The conduction band of CrFeO3 lies 1.67 eV above its valence band.

E_g(LiTaO3) = 4.7 eV.

The valence and conduction bands of CuBi(WO4)2 are separated by 1.8 eV.

Ga(IO3)3 has a wider band gap (3.94 eV) than TeO2 (3.8 eV).

Consider Ce4Se3O4, which has a band gap of about 1.69 eV.

How wide is the band gap in PbHfO3? It's about 3.4 eV.

What is the band gap of AgBiO3? It is 0.87 eV.

Ba3Sc0.5In1.5O5Cu2S2 possesses a band gap of 2.09 eV.

Ba2TbBiO6 has a 0.92 eV band gap.